Na2FeH4C5(N2O)3
Forbidden gap: 2.45 eV

sodium tetrathiophosphate (Na3PS4)
Forbidden gap: 4.05 eV